Consider lead hexaferrite, which has a bandgap of 2.3 eV. For Pb0.94Ge0.06Se, E_g = 0.28 eV. La3Rh4Pb13 is metallic, so its bandgap is 0 eV. The bandgap of Cs4PbI6 is 3.38 eV.